For SrCdSnSe4, the band gap is 1.54 eV. Cs2Sn2IBr5 is a semiconductor with a band gap of about 1.71 eV.